| Crystal | E_g (eV) |
|---|---|
| Ni3S2 | 0 |
| CdHgC4(SN)4 | 3.27 |
| Tl3AsS4 | 1.8 |
| Bi2S3 | 1.3 |